With a band gap of approximately 3.84 eV, Sr2TaInO6 is a wide-gap material. What is the band gap of SrCu2As2? It has none, as it is a metal. With a band gap of about 3.75 eV, Sr2CaTeO6 is a wide-gap material. With a band gap of approximately 1.86 eV, SrLaCuS3 is a semiconductor. SrSn(PO4)2 has a 3.76 eV band gap. It takes 3.15 eV to lift an electron across the band gap of Sr0.93La0.07TiO3.